Cu2CeSe3
Bandgap: 0.22 eV

CePt5
Bandgap: 0 eV

CeRu3Si2
Bandgap: 0 eV

CeOs2
Bandgap: 0 eV

Ce5Si3
Bandgap: 0 eV

CsCuCe2S6
Bandgap: 2.0 eV

CeAl3
Bandgap: 0 eV

CeNbO4
Bandgap: 3.25 eV

Ce3Pt3Sb4
Bandgap: 0.08 eV

CeIrSi3
Bandgap: 0 eV